Gallium telluride (GaTe) is a semiconductor. Its energy gap is approximately 1.66 eV.

For YGa2, the energy gap is zero.

GaTe0.6Se0.4 has a 1.78 eV energy gap.

$E_g$(CuGa0.25In0.75Se2) = 1.13 eV.